For NH4Be2BO3F2, the band gap is 8.12 eV.

Another example is B (β-rhombohedral), with a band gap of 1.56 eV.